The gap of iron tetraboride (FeB4) is 0 eV, as it is metallic. Iron monostannide (FeSn) is metallic, so its gap is 0 eV.